Band gap
- Cs2Sn2IBr5: 1.71 eV
- cadmium bromide: 4.5 eV
- Cs2Au2Br6: 1.6 eV
- Cs3Bi0.4Sb1.6Br9: 2.47 eV